The band gap of Gd4O4Se3 is 1.46 eV.

Cd2Os2O7's band gap is approximately 0.08 eV.

E_g(RbBe2BO3F2) = 8.18 eV.

SrGa2O4 has a band gap of about 4.7 eV.

For BaAl2O4, the band gap is 5.8 eV.

Another example is FeOCl, with a band gap of around 1.9 eV.

Ca2FeClO3 has a band gap of 2.19 eV.

Another example is V2PbO6, with a band gap of approximately 2.6 eV.

It takes around 1.3 eV to lift an electron across the band gap of CuNb3O8.

MgGeO3 (E_g = 5.68 eV) is an insulator.